Band gap
- ZnSb₂O₆: 3.38 eV
- AgZnPS₄: 2.76 eV
- LaZnPO: 1.5 eV
- Cd0.9766Zn0.0234Te: 1.51 eV